Task: give the experimental result for CsI (Pm-3m, at 9 K, by three-photon spectroscopy, on a single crystal).
Answer: band gap 6.14 eV

Task: give the experimental result for Zr2.86N3.52O0.48 (I-43d, soft X-ray absorption and emission spectroscopy).
Answer: band gap 1.75 eV

Task: give the experimental result for BiPO4 (P21/c, powder, diffuse reflectance).
Answer: band gap 4.49 eV

Task: give the experimental result for NaAsSe2 (Pc, powder, gamma, monoclinic Pc, diffuse reflectance, 300 K).
Answer: band gap 1.87 eV